Ti75Nb25 has no bandgap: it is a metal.

Hg2Nb2O7 is characterized by a bandgap of about 1.8 eV.

Nb2N is metallic, so its bandgap is 0 eV.

The bandgap of Nb3Se4 is 0 eV, as it is metallic.

For NbC, the bandgap is zero.

NbRh is a metal, with no bandgap.

Na0.5Bi2.5Nb2O9 has a bandgap of 3.46 eV.

For CuNbN2, Eg = 1.3 eV.

NbAs has no bandgap: it is a metal.

The bandgap in AgNbO3 amounts to approximately 2.8 eV.